How wide is the band gap in lanthanum manganite? It's 1.1 eV. For Ca5(PO4)2(SiO4), the band gap is about 5.16 eV. What is the band gap of NiOOH? It is around 1.75 eV. Barium molybdate(VI) exhibits a band gap of approximately 4.43 eV. The conduction band of Cu3TiO4 lies approximately 2.15 eV above its valence band. Zirconium(IV) silicate (ZrSiO4) has a 6.5 eV band gap. For dicalcium magnesium disilicate, E_g = 7.0 eV. The band gap of lithium orthophosphate is approximately 8.0 eV. Terbium dioxide (TbO2)'s band gap is approximately 2.0 eV. The conduction band of TaAgSe2O7 lies around 3.55 eV above its valence band.